Forbidden gap
- BaBiClO₂: 3.71 eV
- Mn₃TeO₆: 2.6 eV
- AgIn0.95Sn0.05O2: 2.05 eV
- NdNiO₃: 0.2 eV
- Ba₂In₂Si₃O₁₀S: 4.64 eV
- Ba₂WO₅: 3.9 eV
- Eu₂ZnGe₂S₆O: 2.35 eV
- Sr₂ZnMoO₆: 2.7 eV
- Sr₂WO₅: 4.0 eV
- K0.3MoO3: 0.15 eV